Some typical values of the bandgap are 2.96 eV for V2Zn3O8, 0 eV for Ni3ZnN, 2.4 eV for MgZn3Te4 and 1.7 eV for zinc silicon arsenide.